Some typical values of the bandgap are 4.01 eV for K₂SbF₂Cl₃, 3.0 eV for K₂Zn₃Se₄, 3.6 eV for KTa0.5Nb0.5O3, 0.95 eV for KMnCuTe₂, 2.05 eV for KAl0.33Te1.67O6 and 3.91 eV for KSr₄B₃O₉.